ZrSnS₃
Band gap: 1.16 eV

CaS
Band gap: 4.4 eV

SmSF
Band gap: 2.53 eV

In₄S₅
Band gap: 0.9 eV